The bandgap in Sc(IO3)3 amounts to 4.52 eV.

Y4O4Se2.83 possesses a bandgap of around 1.28 eV.

Consider InSbMoO6, which has a bandgap of approximately 2.9 eV.

CsMoO3(IO3) is known to have a bandgap of 3.1 eV.